Experimental results

Researchers measured Co2GeO4 (Fd-3m, with k = (1/2, 1/2, 1/2), by neutron diffraction, at low temperature) and found that its magnetic order is antiferromagnetic.
When DyGa2Ni (Cmcm, of the Dy moments, by magnetisation, on a polycrystal, at low temperature, for Dy) is measured, the magnetic order is ferromagnetic.